For AuGa2, the band gap is zero.

KPAuSe3 is known to have a band gap of 1.93 eV.

Ti3Au is a metal ($E_g$ = 0 eV).

Mn2Au is a metallic conductor, and has no band gap.

V3Au is a metal, with no band gap.

For RbAu(IO3)4, $E_g$ = 2.5 eV.

The band gap of Nb3Au is 0 eV, as it is metallic.

Au is metallic, so its band gap is 0 eV.

The accepted value for the band gap of Ag3AuSe2 is 0.9 eV.

Ta3Au is metallic, so its band gap is 0 eV.